$E_g$(CoCr₂O₄) = 2.5 eV. CoSe₂ is a metallic conductor, and has no band gap. For CoHf₂, the band gap is zero. What is the band gap of CoBi₃? It has none, as it is a metal. Consider CoTa₂O₆, which has a band gap of 3.22 eV. For Y₂Co₁₇, the band gap is zero.